NaK3Sn3Se8
Band gap: 2.2 eV

K2SiF6
Band gap: 9.6 eV

KTaO3 (perovskite)
Band gap: 3.57 eV

KGaSnS4
Band gap: 2.1 eV

KNb3O8
Band gap: 3.7 eV

KEuGeS4
Band gap: 1.71 eV

K2Cu2ThS4
Band gap: 2.17 eV

KMnCuTe2
Band gap: 0.95 eV

KHgC4
Band gap: 0 eV

KZn2BO3Br2
Band gap: 5.93 eV